Experimental results

Sr5Ta3.25Nb0.75O15 (P-3m1) was studied experimentally, and its static permittivity equals 29.
ZnCO3 (R-3c, powder) was studied experimentally, and its static permittivity equals 9.6.
Ba3MgTa2O9 (Pm-3m) was studied experimentally, and its static permittivity equals 26.
As measured, Ca2CoSi2O7 (P-421m, along c) is found to have a static permittivity of 9.
Ca4YB3O10 (Cm, along a) was studied experimentally, and its static permittivity equals 9.7.
As measured, Ge3(BiO3)4 (I-43d) is found to have a static permittivity of 16.